Band gap
- KCaF₃: 10.86 eV
- Ca₂Sb₂O₂S₃: 2.36 eV
- Ca₂Si₅N₈: 4.96 eV
- CaRuO₃: 0 eV
- Ca₂CuO₂Cl₂: 2.04 eV
- CaHg₅: 0 eV
- Ca₁₂Al₁₄O₃₃: 7.0 eV
- Sr₂CaTeO₆: 3.75 eV
- Ca₂V₂O₇: 2.67 eV
- CaPd₂Bi₂: 0 eV